Table 3. Band gap of some solids
Material	E_g (eV)
LiAlSe2	3.6
Al0.4Ga0.6Sb	1.16
TiAl	0
NiAl2O4	3.34